Laboratory data

AlN (P63mc, film, along c, 300 K): Cross-plane (along [0001]) thermal conductivity at 300 K of a 50-period GaN/AlN superlattice with nominal layers of 4 nm GaN and 4 nm AlN; interfaces are interdiffused (XRD fit: 4.09 nm GaN, 2.22 nm AlN, 1.18 nm graded AlGaN) | measured | value 5.9 W/(m K)
SiC (P63mc, 4-layer polytype, along c, 300 K): Thermal conductivity along the c axis at 300 K of the 4H polytype of SiC (P63mc), higher than the 320 W/(m K) of the 6H polytype in the same study | measured | value 345 W/(m K)